Consider KPb2C2O6F, which has a bandgap of 3.9 eV.

K2Fe4O7 possesses a bandgap of 1.44 eV.

The valence and conduction bands of KCeSiS4 are separated by about 2.68 eV.

K2Zn3Se4 is a semiconductor whose bandgap is about 3.0 eV.

KClO3 has a bandgap of 8.0 eV.

K2SbF2Cl3 is a wide-gap material whose bandgap is 4.01 eV.

Consider (K3I)SmB12(GaS4)3, which has a bandgap of approximately 2.35 eV.

For K2V3O8, E_g = 0.5 eV.

KV3O8 has a 1.91 eV bandgap.

E_g(KCl) = 8.5 eV.